Some typical values of the gap are 4.65 eV for Li2GeTeO6, 0 eV for Rh2Te, 0.08 eV for Ag2SnTe3, 0.77 eV for Co2Ge3Te3, 0.21 eV for Sn1.03Te and 1.0 eV for molybdenum(IV) telluride.